Measured properties

PbWO4 (I41/a, 298.15 K) by measurement -> standard entropy 168.2 J/(mol K)
KClO3 (P21/m, 298.15 K) by measurement -> standard entropy 143.1 J/(mol K)
Mg3Si4O10(OH)2 (P-1, 298.15 K) by measurement -> standard entropy 260.8 J/(mol K)
CuSO4 (Pnma, 298.15 K) by measurement -> standard entropy 109.5 J/(mol K)